Cu2BaSnS4
Gap: 1.95 eV

RbSn2Br5
Gap: 3.08 eV

Cu2HgSnSe4
Gap: 0.17 eV

MgSn(OH)6
Gap: 4.09 eV